Reported measurements

Task: give the experimental result for TaB2 (P6/mmm).
Answer: melting point 3313 K